Laboratory data

Q: What unit cell has been measured for Sr2CuTe0.8W0.2O6 (I4/m)?
A: a = 5.432 Å, c = 8.452 Å.

Q: What unit cell has been measured for Pr7Co2Ge4 (P21/c, 293 K)?
A: 25.07 Å³ per atom.

Q: What unit cell has been measured for C6H9ClNO (P-1, 298 K)?
A: 9.98 Å³ per atom.

Task: give the experimental result for CsBC4N4 (I41/a, 293 K).
Answer: unit cell a = 7.3 Å, c = 15.34 Å, 20.44 Å³ per atom

Q: What unit cell has been measured for C10H6Br4Cl2CuN2 (C2/c, 120 K)?
A: a = 8.202 Å, b = 12.842 Å, c = 14.634 Å.

Task: give the experimental result for HfNiSn (F-43m, powder).
Answer: unit cell a = 6.091 Å

Task: give the experimental result for AlCoCrFeNi (Pm-3m, B2 (ordered bcc)).
Answer: unit cell a = 2.878 Å

Q: What unit cell has been measured for UGeO4 (I41/a)?
A: a = 5.084 Å, c = 11.226 Å, 12.09 Å³ per atom.

Q: What unit cell has been measured for Al1.984Fe0.054Si0.972O5 (Pnma)?
A: c = 7.496 Å.

Q: What unit cell has been measured for KPH2O4 (P21, 293 K)?
A: 12.29 Å³ per atom.

Q: What unit cell has been measured for CaMn2O4 (Pbcm, 300 K)?
A: a = 3.159 Å, b = 9.996 Å, c = 9.678 Å, 10.91 Å³ per atom.

Task: give the experimental result for Ti2.5Ta2.5AlC4 (P63/mmc, powder, M5AX4 MAX phase, hexagonal, M-site solid solution).
Answer: unit cell c = 28.85 Å

Q: What unit cell has been measured for Au0.8In0.2 (P63/mmc)?
A: a = 2.915 Å, c = 4.792 Å.

Task: give the experimental result for GdP4H4NO12 (P21/c, 293 K).
Answer: unit cell 11.15 Å³ per atom

Q: What unit cell has been measured for PrMn2Si2 (I4/mmm)?
A: a = 4.02 Å, c = 10.548 Å, 17.05 Å³ per atom.

Q: What unit cell has been measured for Ba0.55K0.45Fe2As2 (I4/mmm, tetragonal ThCr2Si2-type, 300 K)?
A: a = 3.919 Å, c = 13.256 Å.